The band gap is 3.1 eV for NaVO3, 4.46 eV for Ga4B2O9, 2.2 eV for NiMoO4 (C2/m) and 3.8 eV for Sr2GaNbO6.